Pd2Se is metallic, so its band gap is 0 eV.

Sn4Se3S and K2Zn3Se4 have band gaps of 0.94 and 3.0 eV, respectively.

Cu3NbS3.4Se0.6 exhibits a band gap of around 2.44 eV.